Reported measurements

compound, source, unit cell
"Na3Ca3AlP4 (P63mc, 200 K)", experimental, "a = 9.165 Å, c = 7.027 Å, 23.24 Å³ per atom"
"Mn3F8 (P21, 183 K)", experimental, "a = 5.525 Å, b = 4.879 Å, c = 9.912 Å"
Cs3Cr2I9 (P63/mmc), experimental, "a = 8.044 Å, c = 20.15 Å, 40.33 Å³ per atom"
"Rb2SiF6 (Fm-3m, powder, 298 K)", experimental, a = 8.452 Å
"Cr0.20Zr0.80N0.73 (Fm-3m, film)", experimental, a = 4.485 Å
TeMo5O16 (P21/c), experimental, 13.43 Å³ per atom
"GeP2H18C6F4 (P21/c, 100 K)", experimental, 9.65 Å³ per atom
Ba3Sn2P4 (P21/c), experimental, 30.63 Å³ per atom
UAs2 (P4/nmm), experimental, "a = 3.954 Å, c = 8.116 Å, 21.15 Å³ per atom"
CeSi1.4Ge0.6 (I41/amd), experimental, "a = 4.212 Å, c = 13.85 Å"
"CrAgSe2 (R3m, 300 K)", experimental, "a = 3.681 Å, c = 21.21 Å, 20.74 Å³ per atom"
"Eu8C4I9N7 (P3m1, 293 K)", experimental, "a = 10.613 Å, c = 7.783 Å, 27.12 Å³ per atom"
"SrErCuTe3 (Cmcm, 293 K)", experimental, c = 11.218 Å
V2NiSe4 (C2/m), experimental, 17.41 Å³ per atom
YbNi4P2 (P42/mnm), experimental, "a = 7.052 Å, c = 3.588 Å, 12.75 Å³ per atom"
Cu (Fm-3m), experimental, "a = 3.615 Å, 11.81 Å³ per atom"
AgCSN (Pnnm), experimental, "a = 7.043 Å, b = 11.219 Å, c = 4.083 Å, 20.16 Å³ per atom"
"EuGa2Te4 (Imma, 295 K)", experimental, a = 11.56 Å
Ba0.02Pb0.98TiO3 (P4mm), experimental, "a = 3.899 Å, c = 4.131 Å"
NaP3H10N2O10 (P21/c), experimental, 9.91 Å³ per atom
"Ce11Ni4In9 (Cmmm, polycrystal)", experimental, a = 14.851 Å
La2C2N4O (C2/c), experimental, 13.86 Å³ per atom
"K2Mo3As4O20 (C2/c, 293 K)", experimental, 14.80 Å³ per atom
VPH5O7 (P21/c), experimental, 9.51 Å³ per atom
WF6 (Pnma), experimental, "a = 9.422 Å, b = 8.569 Å, c = 4.98 Å, 14.36 Å³ per atom"
TbZnSi (P6/mmm), experimental, c = 3.962 Å
"Ba2FeReO6 (Fm-3m, 300 K)", experimental, a = 8.057 Å
La3Ni2B2N3 (I4/mmm), experimental, "a = 3.73 Å, c = 20.67 Å, 14.38 Å³ per atom"
Ru (P63/mmc), experimental, "a = 2.706 Å, c = 4.282 Å, 13.57 Å³ per atom"
"PbSe (Fm-3m, powder, rock salt, 1.2 K)", experimental, a = 6.097 Å
"Sc2Si2Pt3 (Pbam, 298 K)", experimental, "a = 6.349 Å, b = 8.68 Å, c = 4.032 Å, 15.87 Å³ per atom"
Ce3Ge6Pd20 (Fm-3m), experimental, "a = 12.445 Å, 16.62 Å³ per atom"